Cs3BAs2 is characterized by a band gap of approximately 1.8 eV. SrPt2As2 is a metallic conductor, and has no band gap. Going from LiAsSe2 to Rb3Ta2AsS11, the band gap rises from 1.06 eV to 2.21 eV. The accepted value for the band gap of OsAs2 is approximately 0.9 eV. Diiron arsenide is a metal (Eg = 0 eV). In0.821Ga0.179As has a 0.54 eV band gap. As3Pd5 is a metal, with no band gap. It takes around 0.8 eV to lift an electron across the band gap of ruthenium diarsenide (RuAs2). AsPd5 is a metallic conductor, and has no band gap.